Measured properties

Experiments find that SrTi0.999Nb0.001O3 (Pm-3m, 297 K) has a unit cell of a = 3.905 Å.
Experiments find that TbSe (Fm-3m) has a unit cell of a = 5.741 Å, 23.65 Å³ per atom.
Experiments find that C14H14Cl2HgN2O (P21/c, 296 K) has a unit cell of a = 12.827 Å, b = 7.754 Å, c = 18.21 Å.
Experiment gives SrGdCuTe3 (Pnma, 293 K) a unit cell of a = 11.389 Å, b = 4.353 Å, c = 14.452 Å.